| Compound | $E_g$ (eV) |
|---|---|
| ScBr3 | 3.5 |
| Ba2ScSbO6 | 4.2 |
| ScGe2 | 0 |
| ScP | 1.1 |
| Ba2ScTaO6 | 4.66 |
| Al2Sc | 0 |
| ScB2 | 0 |
| Sc2Se3 | 2.13 |
| ZnSc2Se4 | 1.35 |
| CsSc(SeO3)2 | 5.2 |